Values from experiment

Researchers measured Cs3Bi2Br9 (P-3m1, powder, layered vacancy-ordered perovskite, 300 K) and found that its unit cell is a = 7.97 Å, c = 9.84 Å. Researchers measured Pr4Mn2As5 (P-3m1, powder) and found that its unit cell is a = 4.25 Å, c = 17.4 Å. When CdHg(SCN)4 (I-4) is measured, the unit cell is a = 11.49 Å. Researchers measured CeNi5 (P6/mmm) and found that its unit cell is a = 4.86 Å, c = 4 Å, 13.6 Å³ per atom. When Nb20.4Ru5.7Ge3.9 (P42/mnm, sigma phase (CrFe type), 300 K) is measured, the unit cell is a = 9.84 Å, c = 5.13 Å. When AgFeO2 (C2/m, 3-layer polytype, powder, 10 K) is measured, the unit cell is b = 3.03 Å. Researchers measured Ce3Bi4Au3 (I-43d, 295 K) and found that its unit cell is a = 10.22 Å. Researchers measured CeFeSiH (P4/nmm) and found that its unit cell is a = 3.99 Å, c = 7.81 Å. When MgSn(BO3)2 (R-3) is measured, the unit cell is a = 4.71 Å, c = 14.93 Å. When NaNbO3 (Pm-3m) is measured, the unit cell is a = 3.89 Å, 11.8 Å³ per atom. Researchers measured CuAu (P4/mmm) and found that its unit cell is c = 3.67 Å. When Ti0.9829La0.0171O2 (I41/amd, nanostructure) is measured, the unit cell is a = 3.8 Å, c = 9.46 Å. Researchers measured K3Nb2S11 (C2/c, 200 K) and found that its unit cell is a = 35.63 Å, b = 7.84 Å, c = 12.15 Å. Researchers measured In1.014Pd0.812Au0.172 (Pm-3m) and found that its unit cell is a = 3.23 Å. Researchers measured CHN2 (P21/c, 293 K) and found that its unit cell is 10.5 Å³ per atom. When Mg0.3Co0.7Ta2O6 (P42/mnm, 300 K) is measured, the unit cell is a = 4.73 Å, c = 9.18 Å. Researchers measured BiI (C2/m, 300 K) and found that its unit cell is a = 14.25 Å, b = 4.43 Å, c = 19.98 Å. When HoH1.05O0.95 (Fm-3m) is measured, the unit cell is a = 5.31 Å. Researchers measured PrGaCo2 (Pmma) and found that its unit cell is a = 5.02 Å, b = 4.04 Å, c = 6.86 Å, 17.4 Å³ per atom. Researchers measured Mg2PN3 (Cmc21, powder) and found that its unit cell is c = 4.7 Å. Researchers measured W2B (I4/mcm, powder) and found that its unit cell is a = 5.57 Å, c = 4.74 Å. Researchers measured La0.40Sm0.40Dy0.42Er0.40Nd0.38O3 (Ia-3, powder, C-type bixbyite, 300 K) and found that its unit cell is a = 10.9 Å. Researchers measured EuZn2P2 (P-3m1, 293 K) and found that its unit cell is a = 4.09 Å, c = 7.01 Å. When PbS0.23Se0.77 (Fm-3m) is measured, the unit cell is a = 6.08 Å. Researchers measured SmBPd3 (Pm-3m) and found that its unit cell is a = 4.16 Å, 14.4 Å³ per atom. When SmAgGa3 (I4/mmm) is measured, the unit cell is a = 4.23 Å, c = 10.86 Å. When SrCu2As2 (I4/mmm, powder, ThCr2Si2-type tetragonal, 300 K) is measured, the unit cell is a = 4.27 Å, c = 10.2 Å. When VC (Fm-3m) is measured, the unit cell is a = 4.18 Å, 9.1 Å³ per atom. When Ti0.9Mg0.1O2 (I41/amd, nanostructure) is measured, the unit cell is a = 3.79 Å, c = 9.46 Å. When Fe0.9Ir0.1Si (P213, 295 K) is measured, the unit cell is a = 4.51 Å. When BaMg2Ga2N4 (I4/m, 293 K) is measured, the unit cell is a = 8.37 Å, c = 3.44 Å. Researchers measured C30H16N4S5 (C2/c, 100 K) and found that its unit cell is 12.4 Å³ per atom.